Values from experiment

Experiment gives LaAu2 (Imma) a melting point of 1487 K.